Laboratory data

| compound | value [Å], measured |
|---|---|
| ZnSe (P63mc): Upper limit (the experimental uncertainty; no change was detected) on the change, in either direction, of the nearest-neighbour Mn–Se and Zn–Se bond lengths with Mn content in Zn1-xMnxSe, by EXAFS at room temperature and 77 K: each bond keeps its own length, Mn–Se the longer, in wurtzite crystals with x = 0.35 and 0.57 and in a zinc-blende one with x = 0.15 | 0.01 |